Laboratory data

## Cu4P2O9 (P-1)
Lab-measured results
unit cell: 11.21 Å³ per atom

## CeRh6Si4 (P-6m2)
Lab-measured results
unit cell: a = 6.985 Å

## BaY0.5Gd0.5Mn2O5 (P4/nmm)
Lab-measured results
unit cell: a = 5.564 Å, c = 7.671 Å

## AsS24I3 (R3m)
Lab-measured results
unit cell: a = 24.739 Å, c = 4.412 Å, 27.84 Å³ per atom